Sb2Os exhibits a bandgap of 0.2 eV.

Going from Sr3SbN to TlSbS2, the bandgap rises from 1.15 eV to 1.56 eV.

Sr2Sb2Se3O2's bandgap is 1.72 eV.